Reported measurements

Q: What unit cell has been measured for La21Fe8Bi7C12 (Fm-3m, 293 K)?
A: a = 16.486 Å, 23.34 Å³ per atom.

Task: give the experimental result for MnZn2SiH2O6 (P21/c).
Answer: unit cell 10.60 Å³ per atom

Q: What unit cell has been measured for C7H7F3NO3S (P-1, 173 K)?
A: 10.87 Å³ per atom.

Task: give the experimental result for K2CrTi(PO4)3 (P213, powder, cubic langbeinite, 300 K).
Answer: unit cell a = 9.796 Å